Bandgap
- Li2SrTa2O7: 3.9 eV
- strontium monoxide (SrO): 5.8 eV